Values from experiment

| composition | unit cell, experimental |
|---|---|
| K5Mo4O14F (C2/c, 293 K) | 16.63 Å³ per atom |
| SrCO3 (Pnma, powder) | a = 6.023 Å |
| Na2TeO3 (P21/c) | 14.67 Å³ per atom |
| LiZnPO4 (Cc) | 12.02 Å³ per atom |
| Sm3S4 (I-43d) | a = 8.5 Å, 21.93 Å³ per atom |
| NdGaSi (I41/amd, powder, tetragonal alpha-ThSi2 type, Ga/Si disordered, 300 K) | a = 4.193 Å, c = 14.285 Å |
| K4Si23 (Pm-3n) | a = 10.3 Å, 20.24 Å³ per atom |
| CeAl1.02Si0.98 (I41/amd) | a = 4.249 Å, c = 14.511 Å |
| C (P63/mmc, monolayer, graphene, 300 K) | a = 2.454 Å |
| NH13CdC6O9 (P21, 298 K) | 9.04 Å³ per atom |
| LaAu (Pnma, 295 K) | a = 7.605 Å |
| Li2ZnCl4 (Fd-3m) | a = 10.346 Å |